| Compound | Eg (eV) |
|---|---|
| GaNb4S8 | 0.13 |
| Nb3Br8 | 0.37 |